How wide is the gap in AgBi3S5? It's around 0.6 eV.

Another example is SnS0.83Se1.17, with a gap of around 1.53 eV.

ZrSSe has a wider gap (1.46 eV) than PbTe0.45Se0.35S0.2 (0.34 eV).

The valence and conduction bands of Ba4Ge3S9Cl2 are separated by approximately 2.91 eV.

The accepted value for the gap of HfS0.51Se1.49 is approximately 1.35 eV.